Laboratory data

MoSe2 (R3m, powder): Bulk modulus of MoSe2 in the trigonal prismatic 2H phase (P63/mmc) at zero pressure, from a third-order Birch-Murnaghan fit to 35.9 GPa with K' = 11.6; the 2H phase's own value, not a difference from the R3m phase | experimental | value 45.7 GPa
SrTe (Fm-3m): Pressure at which rock-salt (B1) SrTe transforms to the CsCl-type (B2) structure on compression | experimental | value 12 GPa
Ni (Fm-3m): Isothermal bulk modulus K0 = -V dP/dV at zero pressure (positive: volume shrinks under pressure), from a Vinet fit to the room-temperature volume of fcc Ni over 0-156 GPa, with V0 = 10.940 A^3/atom and K0' = 5.23 | experimental | value 176.7 GPa
NiPSe3 (C2/m, powder, monoclinic LP to monoclinic HP-I, 300 K): isomorphic layer-sliding transition LP to HP-I | experimental | value 4 GPa
YbFe2Zn20 (Fd-3m, cubic RT2Zn20 family): nonmagnetic heavy-fermion state to magnetically ordered (probably ferromagnetic) state, low temperature | experimental | value 18.2 GPa
AlN (P63mc): Pressure at which wurtzite AlN transforms to the rocksalt structure on compression at room temperature (wurtzite Raman bands weaken above 18 GPa and vanish near 21 GPa) | experimental | value 20 GPa
HgS (P3221, powder): Approximate bulk modulus of the cinnabar phase, -V dP/dV, from an equation-of-state fit to the shrinking of its cell volume under pressure below the 21 GPa transition (a shrinks faster than c) | experimental | value 32 GPa
SmVO4 (I41/amd, powder, zircon-type to scheelite-type, 300 K): onset of zircon to scheelite transition on compression | experimental | value 6.7 GPa